Table 8. Band gap of some solids
Material	E_g (eV)
Cu0.59Ga0.575Ge0.42S2	2.41
CuSe₂Cl	1.45
CsCuBr₃	1.8
Cu₂S (chalcocite)	1.2
Cu0.68Ga0.64Ge0.35S2	2.3
KMnCuTe₂	0.95